Table 7. Bandgap of some solids
Material	E_g (eV)
LaNiSi	0
Tm2Fe3Si5	0
CeRuSi	0
SrSi2O2N2	5.88
Eu2SiO4	2.5
MgSiN2	5.6
Li2In2SiSe6	2.54
U3Si2	0
AgGaSiSe4	2.63
SiP2	2.0